Values from experiment

BaGeP2O8 (C2/m, relative to 85% H₃PO₄, by magic-angle-spinning NMR, on a powder, for P) | experimental | NMR chemical shift -21 ppm
GaP (F-43m, relative to 85% H₃PO₄, at room temperature, by magic-angle-spinning NMR, on an impurity in a sample of Li₃GaP₂, for P) | experimental | NMR chemical shift -143 ppm